Tl2Mn2O7 (Fd-3m, 296 K) by measurement -> unit cell a = 9.892 Å